E_g(Cu2PbSiS4) = 1.69 eV. Take the band gap of Nb0.78Ta0.22CuO3 to be approximately 1.97 eV. BaGdCuSe3 is a semiconductor. Its band gap is 1.96 eV. The band gap of Ti0.99Cu0.01O2 is about 3.08 eV. The band gap of NaZrCuSe3 is 1.0 eV. Cu2Lu has a band gap of 0 eV. It is a metal.